Measured properties

ZnO2 (Pa-3, nanostructure) by measurement -> bulk modulus 174 GPa
TiAl3 (I4/mmm) by measurement -> bulk modulus 97 GPa